Table 5. Band gap of some solids
Material	Eg (eV)
nickel orthotellurate	2.6
gallium tantalate	4.61
niobium monoxide (NbO)	0
CuNb3O8	1.3
Pb2V2Se2O11	2.39
TmV2BiO8	2.61